CeAuSb2 is a metallic conductor, and has no bandgap. The bandgap in Cs3Sb1.7Bi0.3Cl9 amounts to approximately 2.85 eV.